The conduction band of arsenic triiodide lies 2.08 eV above its valence band. B12As2 is known to have a forbidden gap of approximately 3.47 eV. The forbidden gap of Mn3As2H26S8N10 is 2.46 eV. The valence and conduction bands of zinc diarsenide (ZnAs2) are separated by about 0.92 eV. Cobalt monoarsenide is a metallic conductor, and has no forbidden gap. InAs0.66P0.34 possesses a forbidden gap of approximately 0.7 eV. Consider iron arsenic sulfide, which has a forbidden gap of approximately 0.78 eV. Li0.2Na0.8AsSe2 possesses a forbidden gap of 1.57 eV. The conduction band of GaP0.2As0.8 lies 1.65 eV above its valence band. Barium manganese arsenide's forbidden gap is 0.86 eV.